Values from experiment

Task: give the experimental result for TmH2ClO2 (Pnma, 140 K).
Answer: unit cell a = 12.563 Å, b = 3.564 Å, c = 6.202 Å

Task: give the experimental result for C6H2F4 (P21/c, 135 K).
Answer: unit cell a = 4.472 Å, b = 10.285 Å, c = 6.342 Å

Q: What unit cell has been measured for TiPdGe (Pnma)?
A: a = 6.371 Å, b = 3.857 Å, c = 7.537 Å.

Q: What unit cell has been measured for C2HN3O2S3 (Pbca, 293 K)?
A: a = 8.794 Å, b = 11.696 Å, c = 12.854 Å.

Task: give the experimental result for Zr0.942Y0.058O1.971 (P42/nmc, doped, tetragonal).
Answer: unit cell c = 5.18 Å

Q: What unit cell has been measured for NdNi5Sn (P63/mmc, powder, 14.8 K)?
A: a = 4.911 Å, c = 19.753 Å.

Task: give the experimental result for C6H3N2 (P21/c, 120 K).
Answer: unit cell 11.00 Å³ per atom

Q: What unit cell has been measured for V2Cu3H24O12F12 (P-1, 293 K)?
A: 8.74 Å³ per atom.

Task: give the experimental result for MnAlF5 (Cmcm).
Answer: unit cell a = 3.584 Å, b = 9.854 Å, c = 9.537 Å, 12.03 Å³ per atom

Q: What unit cell has been measured for Rb2LiVO4 (Cmc21)?
A: a = 5.879 Å, b = 11.701 Å, c = 7.933 Å.

Q: What unit cell has been measured for TbMg2Cu9 (P63/mmc, hexagonal, ordered CeNi3-derived, 300 K)?
A: a = 5.005 Å, c = 16.207 Å.

Task: give the experimental result for Ti3.14Al0.804Si0.056 (P63/mmc).
Answer: unit cell a = 5.807 Å, c = 4.664 Å